The band gap is 1.53 eV for SnS0.83Se1.17 and 0.59 eV for Ge0.914Sn0.086.